Laboratory data

Experiments find that LaMn7O12 (C2/m, for the manganese on the B sites) has a Néel temperature of 78 K.

Experiments find that LiLa2RuO6 (P21/c, from heat capacity and NMR) has a Néel temperature of 24 K.

Experiment gives Ce6Ni6P17 (I-43m, of the Ce moments, in a field of 1 kOe, from an inflection in the magnetisation, for Ce) a Néel temperature of 0.9 K.

Experiment gives RbMnF3 (Pm-3m) a Néel temperature of 84 K.

Experiment gives MgCr2O4 (Fd-3m, by neutron and x-ray diffraction) a Néel temperature of 12 K.

Experiment gives Ca3MnZnO6 (R-3c, by susceptibility and heat capacity, on a polycrystal) a Néel temperature of 25 K.

Experiment gives Sm (P63/mmc, in a phase that the substrate stabilises, by x-ray and neutron scattering, on thick films) a Néel temperature of 25 K.

Experiments find that CuO (C2/c, by magnetic susceptibility, on a polycrystal) has a Néel temperature of 230 K.

Experiments find that CeSi2Ag2 (I4/mmm, by resistivity, on a single crystal) has a Néel temperature of 8.6 K.

Experiments find that FeSn (P6/mmm, by susceptibility and heat capacity, on a single crystal) has a Néel temperature of 365 K.

Experiments find that EuAuSb (P63/mmc, from resistivity and heat capacity, on single crystals) has a Néel temperature of 3.9 K.

Experiments find that EuFe2As2 (I4/mmm, of the Fe moments, from the electrical resistivity, on a single crystal, for Fe) has a Néel temperature of 189 K.

Experiments find that HoNiSi2 (Cmcm, of the Ho moments, by magnetic measurements, on a polycrystal, for Ho) has a Néel temperature of 10 K.

Experiments find that Ce2Ge5Ir3 (Ibam, by magnetic susceptibility and heat capacity, on a polycrystal) has a Néel temperature of 8.5 K.

Experiment gives EuMn2P2 (P-3m1, of the Eu moments, from the magnetic susceptibility, on a single crystal, for Eu) a Néel temperature of 18 K.

Experiment gives TbAl (Pbcm, by magnetisation measurements) a Néel temperature of 72 K.

Experiments find that MnPd3 (I4/mmm, with a long-range order parameter of 0.85, by neutron diffraction, on a powder) has a Néel temperature of 200 K.

Experiments find that As2PdO6 (P-31m, from susceptibility and heat capacity, on a powder) has a Néel temperature of 140 K.

Experiment gives Bi3Eu4 (I-43d, by magnetic susceptibility) a Néel temperature of 18 K.

Experiments find that GdAg2Si2 (I4/mmm, roughly, by heat capacity and susceptibility, on a polycrystal) has a Néel temperature of 17 K.

Experiments find that Mn(SbO2)2 (P42/mbc) has a Néel temperature of 55 K.

Experiment gives EuPd2Sb2 (P4/nmm, by heat capacity, on a single crystal) a Néel temperature of 6.1 K.

Experiment gives Y(Fe2Si)2 (P42/mnm, by magnetic and heat-capacity measurements) a Néel temperature of 76 K.

Experiment gives HoPdBi (F-43m, by heat capacity and magnetic susceptibility, on a single crystal) a Néel temperature of 1.9 K.